CuTa2O6 is a semiconductor with a gap of around 2.4 eV. Ta2Re3 is metallic, so its gap is 0 eV. The valence and conduction bands of TaO2F are separated by about 4.1 eV. TaSb2 is a metal (E_g = 0 eV). Tl3TaS4 is characterized by a gap of about 2.6 eV. What is the gap of Ta2Se? It has none, as it is a metal.